## SrSi2 (P4132, polycrystal, 295 K)
Measured results
unit cell: a = 6.54 Å

## MnSe (Fm-3m)
Measured results
unit cell: a = 5.49 Å, 20.7 Å³ per atom

## CuH5C3SIN3 (P21/c, 293 K)
Measured results
unit cell: 13.7 Å³ per atom

## Yb4PdMg (F-43m)
Measured results
unit cell: a = 14.35 Å

## EuI2 (P21/c)
Measured results
unit cell: 41.0 Å³ per atom

## Ag2MnScF7 (Imma, powder)
Measured results
unit cell: a = 7.63 Å, b = 10.78 Å, c = 7.8 Å

## H10C6N2O (P21/c, 296 K)
Measured results
unit cell: 9.0 Å³ per atom

## Sm3SnN (Pm-3m, powder)
Measured results
unit cell: a = 4.88 Å

## TiCr2 (Fd-3m)
Measured results
unit cell: a = 6.96 Å

## Ca3Sc2Ge3O12 (Ia-3d)
Measured results
unit cell: a = 12.51 Å, 12.2 Å³ per atom

## Nb3Te (Pm-3n)
Measured results
unit cell: a = 5.26 Å

## Ti4O7 (P-1)
Measured results
unit cell: 10.6 Å³ per atom

## Sr(PPd)2 (I4/mmm)
Measured results
unit cell: a = 4.24 Å, c = 9.72 Å

## AgBH8C6N4F4 (P-1, 293 K)
Measured results
unit cell: 11.4 Å³ per atom

## ZrC (Fm-3m)
Measured results
unit cell: a = 4.69 Å

## C2H5N9Te (P21/c, 200 K)
Measured results
unit cell: 12.4 Å³ per atom

## AgSC6H4F (P21, powder, monoclinic layered, 298 K)
Measured results
unit cell: a = 7.37 Å, b = 5.93 Å, c = 14.89 Å

## WO3 (P4/ncc)
Measured results
unit cell: a = 5.29 Å, c = 7.86 Å, 13.7 Å³ per atom

## Ba0.95Ce0.05TiO3 (Pm-3m, doped, cubic perovskite, 296 K)
Measured results
unit cell: a = 4 Å

## La2Ni2In (P4/mbm, tetragonal Mo2FeB2 type)
Measured results
unit cell: a = 7.64 Å, c = 3.89 Å

## SmCo3B2 (P6/mmm)
Measured results
unit cell: a = 5.11 Å, c = 3 Å, 11.3 Å³ per atom

## C5H5N (P21, 200 K)
Measured results
unit cell: 9.7 Å³ per atom

## CrB2 (P6/mmm, polycrystal)
Measured results
unit cell: a = 2.97 Å, c = 3.07 Å

## Ti0.7Fe1.3O3 (R-3)
Measured results
unit cell: a = 5.07 Å, c = 13.94 Å

## InCu(WO4)2 (C2/c)
Measured results
unit cell: a = 9.66 Å, b = 11.65 Å, c = 4.99 Å

## K4PbO3 (Pbca)
Measured results
unit cell: a = 6.54 Å, b = 11.4 Å, c = 18.71 Å, 21.8 Å³ per atom

## Ho4CdPt (F-43m, powder)
Measured results
unit cell: a = 13.55 Å

## NdCuO2 (R-3m, powder)
Measured results
unit cell: a = 3.71 Å, c = 17.09 Å

## Ba4Ru3O10 (Cmce, 20 K)
Measured results
unit cell: a = 5.76 Å, b = 13.23 Å, c = 13.03 Å

## GaPd (P213, powder)
Measured results
unit cell: a = 4.89 Å

## Sr2MnH6O6 (P21/c, 298 K)
Measured results
unit cell: 9.6 Å³ per atom

## C3H3O2 (P21/m, 293 K)
Measured results
unit cell: 9.5 Å³ per atom